| Crystal | E_g (eV) |
|---|---|
| LaRh2As2 | 0 |
| Ga2.25As0.75Se2.25 | 1.7 |
| La3AsS5Br2 | 2.83 |
| NaSnAs | 0.65 |
| FeAs2 | 0.2 |
| As | 0.3 |
| NaAsS2 | 2.23 |
| K7NbAs4 | 1.8 |
| FeAs | 0 |
| SbAs | 0 |